Consider Na3Sn2ClF6, which has a bandgap of 3.88 eV. Eg(Cd2P3Cl) = 1.87 eV. Consider PbClF, which has a bandgap of around 5.2 eV. The accepted value for the bandgap of Ca2FeClO3 is 2.19 eV.